| Crystal | Band gap (eV) |
|---|---|
| caesium silver antimony bromide (Cs₂AgSbBr₆) | 1.64 |
| CsHgBr₃ | 3.0 |
| lanthanum oxide bromide (LaOBr) | 5.35 |
| Hg₃AsSe₄Br | 2.1 |
| antimony sulfide bromide (SbSBr) | 2.22 |
| barium fluorobromide | 8.3 |
| bismuth(I) bromide | 0.22 |
| silver monobromide (AgBr) | 2.6 |
| Cs2NaLu0.995Ce0.005Br6 | 6.46 |
| scandium(III) bromide (ScBr₃) | 3.5 |